Take the band gap of Ag₂Te to be around 0.06 eV.

It takes approximately 1.72 eV to lift an electron across the band gap of AgBiI₄.

AgScO₂ ($E_g$ = 3.8 eV) is a wide-gap material.

AgFeSe₂ is a narrow-gap material whose band gap is 0.23 eV.